AuPb2 is a metal ($E_g$ = 0 eV).

CsPbBr1.5Cl1.5 ($E_g$ = 2.72 eV) is a semiconductor.

The bandgap is 4.12 eV in KPb2Br5, against 1.9 eV in PbO (tetragonal).

Pb2Se2O7 exhibits a bandgap of 3.49 eV.

The bandgap of PbS3Ta is 0 eV, as it is metallic.

CsPb2Br5 possesses a bandgap of around 3.4 eV.

$E_g$(Pb0.1Cd0.9I2) = 2.96 eV.

How wide is the bandgap in PbSbO2I? It's about 2.48 eV.

The accepted value for the bandgap of Tl4PbSe3 is 0.34 eV.